Cu2HgSnS4's band gap is 0.9 eV. CsGaSnS4 has a 3.02 eV band gap. With a band gap of 2.4 eV, BaSnS2 is a semiconductor. Sn2SbSe2I3 has a 1.22 eV band gap. Cs2SnCl6 exhibits a band gap of approximately 3.9 eV. Cs2SnCl2.68Br3.32 is characterized by a band gap of 3.55 eV.